bismuth telluride
Energy gap: 0.15 eV

PbGd₂Te₄
Energy gap: 0.46 eV

Cd0.277Hg0.723Te
Energy gap: 0.2 eV

ZnSe0.5Te0.5
Energy gap: 2.3 eV

copper gallium telluride (CuGaTe₂)
Energy gap: 1.23 eV

In8S2.82Te12.18
Energy gap: 1.12 eV

rhodium ditelluride (RhTe₂)
Energy gap: 0 eV

Na₂Te₃Mo₃O₁₆
Energy gap: 2.95 eV

MnCd₄Te₅
Energy gap: 1.72 eV

neodymium ditelluride
Energy gap: 0.48 eV